Sn (I41/amd, 295 K): Electrical resistance of white tin at room temperature under a nominal pressure of 30,000 kg/cm2 (2.94 GPa), divided by its resistance at 1 atm; below 1 means that pressure lowers it (resistance ratio, not corrected for the change of dimensions) | lab-measured | value 0.775 1
Pd (Fm-3m, 1273 K): Minus the base-10 logarithm of the activity coefficient of Nb in solid Pd containing 3.7 at.% Nb at 1273 K, relative to pure Nb metal (positive means dissolving Nb is more favourable than in an ideal solution) | lab-measured | value 8.379 1